Table 7. Band-gap energy of some solids
Material	Eg (eV)
RhZr	0
Zr₃Al	0
PtZr	0
OsSiZr	0